Experimental results

BaHBr (P4/nmm, powder) | measured | unit cell c = 7.39 Å
C10H32BiI9N4 (Cmcm, 273 K) | measured | unit cell a = 11.885 Å, b = 11.852 Å, c = 23.941 Å, 15.06 Å³ per atom